Band gap
- Ca3B6Rh8: 0 eV
- La2Rh3Si5: 0 eV